CoGa2O4 is characterized by a band gap of about 3.55 eV. Consider Ga0.997B0.003Se, which has a band gap of 1.96 eV. Ga0.832In0.168As0.134Sb0.866 (Eg = 0.56 eV) is a semiconductor. Co2FeGa has a band gap of 0 eV. It is a metal.